With a band gap of approximately 1.7 eV, Cu2PbO2 is a semiconductor.

The valence and conduction bands of samarium oxide chloride (SmOCl) are separated by 4.74 eV.

SnPbO3 is a semiconductor. Its band gap is around 2.8 eV.

With a band gap of 2.8 eV, Ba3In2O6 is a semiconductor.